Laboratory data

## NdCuS2 (P21/c)
Measured results
unit cell: a = 6.539 Å, b = 7.197 Å, c = 6.84 Å

## SiH10C5 (P21, 150 K)
Measured results
unit cell: 11.17 Å³ per atom

## TiO2 (I41/amd, powder, anatase)
Measured results
unit cell: a = 3.779 Å, c = 9.498 Å

## Ho2In (P63/mmc)
Measured results
unit cell: a = 5.319 Å, c = 6.662 Å, 27.20 Å³ per atom